{"formula": "Ti2Ni (Fd-3m, give or take 0.018, by solution calorimetry)", "source": "measured", "formation enthalpy [kJ/mol]": -75.8}
{"formula": "PtPb (P63/mmc)", "source": "measured", "formation enthalpy [kJ/mol]": -69.39}
{"formula": "SrS (Fm-3m, 298 K)", "source": "measured", "formation enthalpy [kJ/mol]": -473}
{"formula": "ErPO4 (I41/amd, powder, 298 K)", "source": "measured", "formation enthalpy [kJ/mol]": -1985}
{"formula": "HoFeO3 (Pnma, 298.15 K)", "source": "measured", "formation enthalpy [kJ/mol]": -1364}
{"formula": "VSi2 (P6422, give or take 0.021, by high-temperature calorimetry)", "source": "measured", "formation enthalpy [kJ/mol]": -112}
{"formula": "AgReO4 (I41/a)", "source": "measured", "formation enthalpy [kJ/mol]": -736.4}
{"formula": "Ti2Cu3 (I4/mmm)", "source": "measured", "formation enthalpy [kJ/mol]": -46.8}
{"formula": "K2CO3 (P21/c, 298 K)", "source": "measured", "formation enthalpy [kJ/mol]": -1151}
{"formula": "OsSb2 (Pnnm, powder)", "source": "measured", "formation enthalpy [kJ/mol]": -22.2}
{"formula": "ZrNi5 (F-43m)", "source": "measured", "formation enthalpy [kJ/mol]": -210}
{"formula": "ErPt3 (Pm-3m, powder)", "source": "measured", "formation enthalpy [kJ/mol]": -374.4}
{"formula": "ZrSiO4 (I41/amd, powder, 298 K)", "source": "measured", "formation enthalpy [kJ/mol]": -2035}
{"formula": "RuGa2 (Fddd, powder)", "source": "measured", "formation enthalpy [kJ/mol]": -123}
{"formula": "NiSb (P63/mmc, powder, 298 K)", "source": "measured", "formation enthalpy [kJ/mol]": -70.61}
{"formula": "TiH2 (Fm-3m)", "source": "measured", "formation enthalpy [kJ/mol]": -140}
{"formula": "SiO2 (P3121, 298 K)", "source": "measured", "formation enthalpy [kJ/mol]": -910.9}
{"formula": "V2Ga5 (P4/mbm, powder, 298 K)", "source": "measured", "formation enthalpy [kJ/mol]": -116}
{"formula": "CuFeS2 (I-42d, at 298.15 K, from equilibrium measurements)", "source": "measured", "formation enthalpy [kJ/mol]": -194}
{"formula": "SbSeI (Pnma, powder, 298 K)", "source": "measured", "formation enthalpy [kJ/mol]": -77.31}
{"formula": "CH2N4 (P1)", "source": "measured", "formation enthalpy [kJ/mol]": 237.1}
{"formula": "NaHF2 (R-3m, 298.15 K)", "source": "measured", "formation enthalpy [kJ/mol]": -920.5}
{"formula": "Na2S (Fm-3m, 298 K)", "source": "measured", "formation enthalpy [kJ/mol]": -365}
{"formula": "TiB2 (P6/mmm, 298 K)", "source": "measured", "formation enthalpy [kJ/mol]": -321.9}